The forbidden gap of AgMnO2 (1.43 eV) is narrower than that of Cu2MnGeS4 (2.21 eV).

Zn0.12Mn0.88Ga2Se4 is a semiconductor whose forbidden gap is around 2.65 eV.

Manganese(II) chromite (MnCr2O4) possesses a forbidden gap of 2.5 eV.